Consider RbCu₂VS₄, which has a band gap of 1.45 eV.

Hexavanadium tridecaoxide is a narrow-gap material whose band gap is around 0.12 eV.

Al₁₀V is a metal (Eg = 0 eV).

For CaV₂O₄, the band gap is around 0.07 eV.

V₃Sb has a band gap of 0 eV. It is a metal.

The band gap in Lu0.5Pr0.5VO4 amounts to approximately 3.21 eV.

Vanadium disilicide (VSi₂) is a metal, with no band gap.

The valence and conduction bands of vanadium(V) oxide are separated by 2.24 eV.

What is the band gap of Ti0.9688V0.0312O2? It is around 3.22 eV.

With a band gap of 3.8 eV, Ba₃(VO₄)₂ is a wide-gap material.